For Zr2.86N3.52O0.48, the band gap is about 1.75 eV. Consider BaZrN₂, which has a band gap of 1.97 eV. Eg(InN) = 0.7 eV. The band gap of TiN is 0 eV, as it is metallic.